Rb2Hg6S7 possesses a band gap of 1.55 eV.

Hg3Te2UCl6 is characterized by a band gap of 2.6 eV.

The band gap of HgEuGeSe4 is about 1.97 eV.

It takes 0.14 eV to lift an electron across the band gap of KHgAs.